It takes about 2.38 eV to lift an electron across the bandgap of TlInGe₂Se₆.

Eg(Tl₃PS₄) = 2.2 eV.

Consider TlTaS₃, which has a bandgap of around 0.78 eV.

It takes about 2.45 eV to lift an electron across the bandgap of TlGaS₂.